According to lab measurements, ZnS (P63mc, nanostructure, UV-vis reflectance) has a band gap of 3.67 eV.

In the laboratory, ScNiSb (F-43m, Arrhenius fit of resistivity) shows a band gap of 0.38 eV.

In the laboratory, NiS2 (Pa-3, cubic pyrite, optical studies, 300 K) shows a band gap of 0.3 eV.

In the laboratory, Mn2TeSe (P63mc, UV-visible optical transmission) shows a band gap of 2.7 eV.

In the laboratory, CdGeP2 (I-42d, absorption edge and electroreflectance) shows a band gap of 1.7 eV.

According to lab measurements, Sr3Ir2O7 (Ccce, Ruddlesden-Popper n=2, reflectance and ellipsometry, 10 K) has a band gap of 0.1 eV.

In the laboratory, Pb2MoO5 (C2/m, optical absorption edge) shows a band gap of 4.25 eV.

According to lab measurements, Al0.55Ga0.45As (P63mc, photoluminescence peak, 2 K) has a band gap of 1.93 eV.

According to lab measurements, ZnO (P63mc, film, wurtzite, ellipsometry) has a band gap of 3.33 eV.

In the laboratory, Al0.38Ga0.62As (P63mc, photoluminescence peak, 2 K) shows a band gap of 1.81 eV.

According to lab measurements, Sr2IrO4 (I41/acd, surface, layered perovskite, K2NiF4 type, scanning tunnelling spectroscopy, 77 K) has a band gap of 0.7 eV.

In the laboratory, BaScCuS3 (Cmcm, powder, diffuse reflection spectroscopy) shows a band gap of 2.06 eV.

In the laboratory, LiF (Fm-3m) shows a band gap of 14.2 eV.

In the laboratory, TlGaTe2 (I4/mcm, thermal gap from electrical transport) shows a band gap of 0.84 eV.

According to lab measurements, Cs2Ga2Se5 (C2/c, powder, monoclinic, one-dimensional chains with diselenide units, UV/vis diffuse reflectance) has a band gap of 2.08 eV.

In the laboratory, Cs3Sb1.86Bi0.14Cl9 (P321, diffuse reflectance) shows a band gap of 2.88 eV.

In the laboratory, SrTiO3 (Pm-3m, ellipsometry) shows a band gap of 3.22 eV.

According to lab measurements, GaS (P63/mmc, 2H beta layered hexagonal, optical absorption, 300 K) has a band gap of 2.58 eV.

In the laboratory, Zn0.93Y0.07O (P63mc, film, optical absorption edge) shows a band gap of 3.15 eV.

According to lab measurements, MgTi2O5 (Cmcm) has a band gap of 3.4 eV.

According to lab measurements, Te2W (Pmn21, nanostructure, 1 layer, micro-focus laser ARPES at 30-40 K) has a band gap of 0.07 eV.

According to lab measurements, EuErCuS3 (Pnma, powder, diffuse reflectance) has a band gap of 1.93 eV.

In the laboratory, BiOF (P4/nmm, powder, diffuse reflectance) shows a band gap of 3.93 eV.

According to lab measurements, Al0.34Ga0.66N (P63mc, room-temperature band-edge photoluminescence) has a band gap of 4.15 eV.

In the laboratory, Ba3In2Cu2Se2O5 (I4/mmm, powder, diffuse reflectance) shows a band gap of 1.32 eV.

In the laboratory, Lu2EuSe4 (Pnma, optical) shows a band gap of 1.7 eV.

According to lab measurements, LiNbO3 (R3c, UV absorption edge) has a band gap of 3.88 eV.

According to lab measurements, Tm(IO3)3 (P21/c, monoclinic P21/n, UV-visible absorption spectroscopy) has a band gap of 4.1 eV.

According to lab measurements, BaSn0.8Zn0.2O3 (Pm-3m, diffuse reflectance) has a band gap of 3.18 eV.

In the laboratory, Si (Ia-3, far-infrared transmission) shows a band gap of 0.03 eV.

According to lab measurements, Gd2FeSbO7 (Fd-3m, powder, cubic pyrochlore, UV-visible absorption) has a band gap of 2.15 eV.

According to lab measurements, AgSbO3 (C2/c, powder, spectroscopic ellipsometry) has a band gap of 1.9 eV.